In the laboratory, MgF2 (P42/mnm, reflectance) shows a band gap of 12.4 eV. In the laboratory, GaAs0.66Sb0.34 (F-43m, nanostructure, zinc blende, micro-photoluminescence, 4 K) shows a band gap of 0.95 eV. In the laboratory, AgBr (Fm-3m, optical absorption, 4.2 K) shows a band gap of 2.69 eV. In the laboratory, ZnGeP2 (I-42d, absorption edge and electroreflectance) shows a band gap of 2.0 eV. In the laboratory, Lu0.5Dy0.5VO4 (I41/amd, diffuse reflectance) shows a band gap of 3.64 eV. In the laboratory, Mg2.7Na0.01Zn0.25Sb2 (P-3m1, FTIR optical absorption edge, 295 K) shows a band gap of 0.46 eV. According to lab measurements, Al1.98Ga1.02N3 (P63mc, optical transmittance and reflectance) has a band gap of 4.84 eV. In the laboratory, BiOBr0.875I0.125 (P4/nmm, diffuse-reflectance absorption edge) shows a band gap of 2.0 eV. In the laboratory, YbB12 (Fm-3m, optical conductivity) shows a band gap of 0.03 eV. According to lab measurements, OsAs2 (Pnnm, powder, optical reflectance, 300 K) has a band gap of 0.9 eV. According to lab measurements, Ga0.2In1.8Se3 (P61, position of the exponential absorption edge (optical pseudogap), along c, 295 K) has a band gap of 1.95 eV. According to lab measurements, GeTe (R3m, film, crystalline, optical spectroscopy) has a band gap of 0.55 eV. According to lab measurements, MgZr0.05Ti0.95O3 (R-3, nanostructure, optical band gap) has a band gap of 3.82 eV. In the laboratory, FeSi2 (Cmce, film, photoreflectance, 75 K) shows a band gap of 0.82 eV. According to lab measurements, NiO (R-3m, film, optical transmission) has a band gap of 3.71 eV. According to lab measurements, Sb2Se3 (Pnma, film, orthorhombic, UV-VIS-NIR spectrophotometry) has a band gap of 1.21 eV. In the laboratory, Cd0.925Ni0.075S (F-43m, nanostructure, diffuse reflectance edge) shows a band gap of 2.48 eV. According to lab measurements, Sr3Fe2Cl2O5 (I4/mmm, ellipsometry) has a band gap of 2.2 eV. According to lab measurements, ZnIn2S4 (P63mc, powder, hexagonal, UV-Vis diffuse reflectance, 300 K) has a band gap of 2.5 eV. According to lab measurements, LaTaN2O (Imma, optical measurement) has a band gap of 2.0 eV. In the laboratory, PbSe (Fm-3m, powder, diffuse reflectance) shows a band gap of 0.27 eV. In the laboratory, Bi4MoWO12 (Pca21, UV-visible absorption edge) shows a band gap of 2.6 eV. According to lab measurements, Sn (Fd-3m, at an unstated temperature) has a band gap of 0 eV. In the laboratory, Sn0.997Se (Pnma, doped, orthorhombic alpha-SnSe, 300 K) shows a band gap of 0.97 eV.